Ba2YGaTe5
Bandgap: 1.08 eV

YNi5
Bandgap: 0 eV

YBa2Cu3O6
Bandgap: 1.7 eV

Y6Ge2.5S14
Bandgap: 1.71 eV